Band gap
- Nd4InSbS9: 2.12 eV
- V3Sb: 0 eV
- Ba4SiSb2Se11: 1.43 eV
- tricesium antimonide (Cs3Sb): 1.6 eV
- LaFe4Sb12: 0 eV
- Ca6Sb0.94Bi1.06N2: 1.1 eV